compound & method & optical gap [eV] \\
\hline
MgCr2O4 (Fd-3m, nanostructure, diffuse reflectance) & experiment & 1.9 \\
La2Ti2O7 (P21, from a Tauc plot, at an unstated temperature, by diffuse reflectance, on a powder) & experiment & 4.0 \\
Ca2Si5N8 (Cc, roughly, at an unstated temperature, by diffuse reflection, on a powder) & experiment & 5.0 \\
LiNiPO4 (Pnma, powder, main absorption edge in diffuse reflectance) & experiment & 5.1 \\
Cs2ZrCl6 (Fm-3m, nanostructure, UV-visible absorption onset) & experiment & 4.8 \\
Al0.12In0.88N (P63mc, wurtzite, optical transmittance, 300 K) & experiment & 1.8 \\
Hg(CNO)2 (Cmce, optical measurement) & experiment & 4.4 \\
CuAlBr3Cl (P-42c, diffuse reflectance onset) & experiment & 4.4 \\
HoFeO3 (Pnma, taking the gap as direct, at room temperature, from a Tauc plot of absorbance, on a polycrystal) & experiment & 2.1 \\
SnO2 (P42/mnm, nanostructure, diffuse reflectance) & experiment & 3.5 \\
LiNbO3 (R3c, optical absorption) & experiment & 3.8 \\
WSe2 (P-6m2, film, 1 layer, A exciton absorption peak) & experiment & 1.6 \\